Cu0.75Ag0.2InTe2
Bandgap: 0.93 eV

Ag2HgSnS4
Bandgap: 1.38 eV